| Compound | Eg (eV) |
|---|---|
| Nb₂GeC | 0 |
| YNiBC | 0 |
| YbC₆ | 0 |
| Ti₂InC | 0 |
| TmNi₂B₂C | 0 |
| B₄C | 2.09 |
| Cr₃C₂ | 0 |
| Ti₂GeC | 0 |
| C₈H₆Cl₂N₂ | 3.8 |
| Ni(CN)₂ | 2.0 |